| Material | E_g (eV) |
|---|---|
| NaSnP | 0.95 |
| cadmium phosphorus triselenide | 2.28 |
| LaMnPO | 1.0 |
| silicon monophosphide (SiP) | 1.71 |